Lanthanum carbide (LaC₂) is a metal, with no band gap. The band gap of La₃Pd₅Si is 0 eV, as it is metallic. The band gap of BiLa is 0 eV, as it is metallic. La₂MoO₆ is a wide-gap material whose band gap is 3.65 eV. LaRh₃ has no band gap: it is a metal. SrLa₂Ti₃O₁₀ has a band gap of approximately 3.14 eV.